| Crystal | Band gap (eV) |
|---|---|
| ErNi0.96Sb | 0.1 |
| YNiGe3 | 0 |